Measured properties

[lab-measured] BAs (F-43m): Approximate level at which the thermal conductivity of high-purity BAs stays constant as pressure rises from 0 to 30 GPa (no change within about 15% uncertainty). The authors put these apparent values about 20% below the intrinsic ones, owing to the laser spot's size: value = 1000 W/(m K)
[lab-measured] SiC (F-43m, 6-layer polytype, along c, 300 K): Thermal conductivity along the c axis at 300 K of SiC in the hexagonal 6H polytype (P63mc) instead of zinc blende; the 6H crystal's own value, not a difference from the cubic one: value = 320 W/(m K)